Values from experiment

When CoO (Fm-3m, at room temperature, by infrared reflectivity, on a single crystal) is measured, the highest zone-centre phonon is 336 cm⁻¹. When NaBH4 (Fm-3m, powder, rock salt type, face-centred cubic) is measured, the highest zone-centre phonon is 2325 cm⁻¹. Researchers measured RbNb(GeO3)3 (P-6c2, powder) and found that its highest zone-centre phonon is 990 cm⁻¹. Researchers measured Cu3N (Pm-3m, film, cubic anti-ReO3) and found that its highest zone-centre phonon is 629.1 cm⁻¹.